The gap in Cu2GeS2.4Se0.6 amounts to about 1.57 eV. Lithium metagermanate has a gap of about 6.0 eV. The accepted value for the gap of Li₂BaGeS₄ is about 3.66 eV. CeCoGe₂ is a metallic conductor, and has no gap. Cd₄GeSe₆ is a semiconductor with a gap of about 1.77 eV. SrGe₃ is metallic, so its gap is 0 eV. Hf₃Ge has a gap of 0 eV. It is a metal. Copper germanium selenide is a semiconductor with a gap of 0.78 eV. The valence and conduction bands of Tl₂GeS₃ are separated by about 2.3 eV. With a gap of around 2.06 eV, NaGe₃P₃ is a semiconductor.